Experiment gives GeO2 (P42/mnm) an elastic constant C33 of 599.4 GPa. Experiments find that ZnWO4 (P2/c) has an elastic constant C33 of 288 GPa. Experiments find that SiO2 (P42/mnm) has an elastic constant C33 of 762 GPa. Experiment gives GaN0.99O0.01 (P63mc, doped, wurtzite) an elastic constant C33 of 392 GPa. Experiments find that Be2SiO4 (R-3) has an elastic constant C33 of 391 GPa. Experiments find that NbO2 (I41/a, 295 K) has an elastic constant C33 of 388 GPa. Experiment gives KLiSO4 (P63) an elastic constant C33 of 67.45 GPa. Experiment gives Fe2SiO4 (Pnma) an elastic constant C33 of 267 GPa. Experiments find that ZrSiO4 (I41/amd) has an elastic constant C33 of 490 GPa. Experiments find that BaSO4 (Pnma) has an elastic constant C33 of 110.6 GPa. Experiment gives Li3N (P6/mmm) an elastic constant C33 of 118 GPa. Experiment gives TaSi2 (P6222) an elastic constant C33 of 467.7 GPa. Experiments find that Sc (P63/mmc, 295 K) has an elastic constant C33 of 107 GPa. Experiment gives As (R-3m) an elastic constant C33 of 58.7 GPa. Experiments find that Gd (P63/mmc, 295 K) has an elastic constant C33 of 71.55 GPa. Experiment gives InSe (R3m) an elastic constant C33 of 36 GPa. Experiments find that ZnS (P63mc) has an elastic constant C33 of 138 GPa. Experiment gives SnPS3 (Pc, 293 K) an elastic constant C33 of 45 GPa. Experiments find that LiAl(SiO3)2 (C2/c) has an elastic constant C33 of 303 GPa. Experiment gives Tb (P63/mmc, 295 K) an elastic constant C33 of 72.25 GPa. Experiments find that Sc (P63/mmc, 300 K) has an elastic constant C33 of 106.2 GPa. Experiments find that Al0.995Fe0.005HO2 (Pnma) has an elastic constant C33 of 249.4 GPa. Experiments find that CdSe (P63mc) has an elastic constant C33 of 84.3 GPa. Experiment gives BN (P63/mmc, hexagonal layered) an elastic constant C33 of 24.5 GPa. Experiment gives Ti3Al (P63/mmc) an elastic constant C33 of 218.7 GPa. Experiment gives CdS (P63mc) an elastic constant C33 of 93.8 GPa. Experiment gives Bi (R-3m, 290 K) an elastic constant C33 of 37.9 GPa. Experiments find that Mn2SiO4 (Pnma) has an elastic constant C33 of 258.4 GPa. Experiments find that LiYF4 (I41/a) has an elastic constant C33 of 156 GPa. Experiments find that SrCO3 (Pnma) has an elastic constant C33 of 109.6 GPa. Experiment gives YNi2B2C (I4/mmm, 300 K) an elastic constant C33 of 261 GPa. Experiment gives SnO2 (P42/mnm) an elastic constant C33 of 449.6 GPa.